Some typical values of the energy gap are 2.4 eV for KCuLa2S6 and 2.59 eV for Li4CdSn2S7.